{"formula": "MgSO4 (Cmcm, powder, along b, 300 K)", "source": "experimental", "linear thermal expansion coefficient [10⁻⁶/K]": 5.6}
{"formula": "PdSn4 (Ccce, along a, 298 K)", "source": "experimental", "linear thermal expansion coefficient [10⁻⁶/K]": 13}